| formula | bulk modulus [GPa], measured |
|---|---|
| Re2C (P63/mmc) | 375 |